Another example is CuAlBrCl3, with a band gap of 4.39 eV.

Consider Cs2SnCl2.35Br3.65, which has a band gap of approximately 3.4 eV.